Another example is BaCoSO, with a bandgap of approximately 1.3 eV. How wide is the bandgap in KBa2Ta3O10? It's approximately 3.5 eV. Ba2TeO's bandgap is 2.93 eV. The valence and conduction bands of Cu2BaSnSe4 are separated by 1.72 eV. Take the bandgap of Cu2BaSnSe2S2 to be approximately 1.63 eV. BaBi2Nb2O9 ($E_g$ = 3.3 eV) is a wide-gap material. With a bandgap of 0.25 eV, BaFe2Se3 is a narrow-gap material. BaHgSe2 has a 1.56 eV bandgap. Another example is BaSrZnWO6, with a bandgap of approximately 3.5 eV. Ba2Hf0.96Zr1.04S6 ($E_g$ = 1.92 eV) is a semiconductor.